Table 9. Bandgap of some solids
Material	E_g (eV)
lead hexaselenohypodiphosphate	1.88
GaInP₂	1.9
sodium manganese orthophosphate (NaMnPO₄)	5.18
rhodium diphosphide (RhP₂)	1.0
ScV0.2P0.8O4	4.18
tin selenohypodiphosphate (Sn₂P₂Se₆)	1.73